CaTiSiO5 (C2/c) by measurement -> unit cell 12.44 Å³ per atom
BaH2O2 (P21/c, 295 K) by measurement -> unit cell 12.54 Å³ per atom
CuFe0.5Cr0.5O2 (R-3m, 3-layer polytype) by measurement -> unit cell a = 3.006 Å
C6H15P2O10N3 (P21, 120 K) by measurement -> unit cell 9.14 Å³ per atom
Cr2ReO6 (P42/mnm, powder) by measurement -> unit cell c = 8.893 Å
K2Na2Sb2H6O3F10 (P21/m) by measurement -> unit cell 12.74 Å³ per atom
GdNi4Ga (P6/mmm, powder, hexagonal CaCu5 type, 300 K) by measurement -> unit cell a = 4.961 Å, c = 4.038 Å
MgPd (Pm-3m) by measurement -> unit cell a = 3.16 Å, 15.78 Å³ per atom
BaZnO2 (P3121) by measurement -> unit cell a = 5.886 Å, c = 6.734 Å, 16.84 Å³ per atom
ZnH18C6S2N2O6 (C2/c, 296 K) by measurement -> unit cell 9.85 Å³ per atom
Cs2CO3 (P21/c) by measurement -> unit cell 21.21 Å³ per atom
KNaCaSi4O11 (P-1, 293 K) by measurement -> unit cell 13.76 Å³ per atom